The accepted value for the band gap of Ba2In2Si3O10S is about 4.64 eV. The valence and conduction bands of CuAlGaO4 are separated by 1.87 eV. GeO2 (rutile) has a 4.68 eV band gap. What is the band gap of GaInO3? It is 3.3 eV. Y2GdSbO7 and Li2ZrTeO6 have band gaps of 2.44 and 4.06 eV, respectively. With a band gap of approximately 3.79 eV, CaLa4Ti4O15 is a wide-gap material. With a band gap of approximately 6.53 eV, NH4Zn2BO3Cl2 is an insulator. Bi2O2NCN is characterized by a band gap of 1.8 eV. C22H22N2O2S2 possesses a band gap of about 2.73 eV.